Li2RuO3
Gap: 0.11 eV

PrRu4As12
Gap: 0 eV